It takes 4.4 eV to lift an electron across the forbidden gap of SrGa2S4.

The forbidden gap of SrCdSiS4 is around 3.61 eV.

SrHgSnS4 (E_g = 2.72 eV) is a semiconductor.

Sr2FeMoO6 is a metal (E_g = 0 eV).